How wide is the gap in Ho3GaS6? It's 3.03 eV.

Ga0.6In1.4Se3 is a semiconductor. Its gap is 2.09 eV.

BaGa4Se7 has a gap of around 2.64 eV.

UPtGa is a metal, with no gap.

CuGaS2 is a semiconductor with a gap of about 2.43 eV.

Ni3Ga is a metal (Eg = 0 eV).